Experimental results

RuO2 (Pa-3) by measurement -> Knoop hardness 19 GPa
AlAs (F-43m) by measurement -> Knoop hardness 5 GPa
NaCl (Fm-3m, load 1.96 N) by measurement -> Knoop hardness 0.178 GPa
Ca5P3O12F (P63/m, load 1.96 N) by measurement -> Knoop hardness 4.9 GPa